YCu2 is metallic, so its band gap is 0 eV.

The band gap in Cu6Ge6O18 amounts to approximately 3.47 eV.

Cu2ZnGeS4 (orthorhombic) exhibits a band gap of around 2.1 eV.

Take the band gap of LiCu3TiTe4 to be approximately 1.34 eV.

Sr2GaO3CuSe exhibits a band gap of 1.86 eV.

CsCuS6 is known to have a band gap of 2.2 eV.

The band gap in Ba3Sc2Cu2Se2O5 amounts to approximately 3.09 eV.

Sr2ZnCu2(SO)2 has a band gap of around 2.7 eV.

Cu2ZnSiSe4's band gap is 2.2 eV.

CuBiSCl2 is a semiconductor with a band gap of 1.44 eV.